[measured] SrCuSeF (P4/nmm): unit cell = a = 4.063 Å, c = 8.842 Å, 18.25 Å³ per atom
[measured] BaNiF4 (Cmc21): unit cell = a = 4.14 Å
[measured] Ag2CuInF7 (Imma, powder): unit cell = a = 7.346 Å, b = 10.75 Å, c = 7.91 Å
[measured] La3Ni2O7 (Cmmm, alternating single-layer/trilayer (1313), 100 K): unit cell = a = 5.426 Å, b = 5.452 Å, c = 20.297 Å
[measured] C4H5O2 (P-1, 173 K): unit cell = 9.17 Å³ per atom
[measured] HfC (Fm-3m, powder): unit cell = a = 4.64 Å
[measured] Er0.148Sc0.228Y1.624O3 (C2/m, nanostructure): unit cell = a = 13.84 Å, b = 3.471 Å
[measured] Y0.5Sc0.5 (P63/mmc): unit cell = a = 3.504 Å, c = 5.544 Å
[measured] Eu0.930Ba0.070O (Fm-3m): unit cell = a = 5.168 Å
[measured] Ca3MgSi2O8 (C2/c, 293 K): unit cell = 11.76 Å³ per atom
[measured] C8H10ClN3O (P-1, 150 K): unit cell = 10.06 Å³ per atom
[measured] Y(MnSi)2 (I4/mmm, powder, 80 K): unit cell = a = 3.939 Å, c = 10.501 Å
[measured] Eu2Ti2O7 (Fd-3m, 293 K): unit cell = a = 10.206 Å, 12.08 Å³ per atom
[measured] SN3O2F (Cc, 150 K): unit cell = a = 7.002 Å, b = 13.512 Å, c = 5.017 Å
[measured] CsSnBr2Cl (Pm-3m): unit cell = a = 5.735 Å
[measured] Mn5Te4Cl2O12 (P21/c, 293 K): unit cell = 15.94 Å³ per atom
[measured] EuPtCd (Pnma, powder): unit cell = c = 8.58 Å
[measured] Ta0.5Mo0.5B2 (P6/mmm): unit cell = a = 3.068 Å
[measured] CaNb2P6O21 (C2/m): unit cell = 14.41 Å³ per atom
[measured] SrZnSO (P63mc): unit cell = c = 11.619 Å
[measured] SrDyCuTe3 (Cmcm, 293 K): unit cell = a = 4.34 Å
[measured] Ba2MgWO6 (Fm-3m, powder): unit cell = a = 8.099 Å
[measured] GeSb2Te4 (R-3m): unit cell = a = 4.25 Å, c = 41 Å
[measured] H3C2N2O2 (R-3, 293 K): unit cell = a = 23.093 Å, c = 6.603 Å, 9.41 Å³ per atom